Table 1. Band gap of some solids
Material	Eg (eV)
CdCNi3	0
NiS	0.15
Y2Ni7	0
La2MnNiO6	1.4